Table 6. Band gap of some solids
Material	Eg (eV)
CoTiO₃	2.25
La(CoB)₂	0